{"formula": "Ta2Se8I (I422): Nominal Nb content in (Ta1-xNbxSe4)2I above which the charge-density-wave modulation wave vector changes, the satellite reflections shifting towards the Brillouin-zone centre", "source": "measured", "value [% of Ta replaced by Nb (nominal)]": 0.8}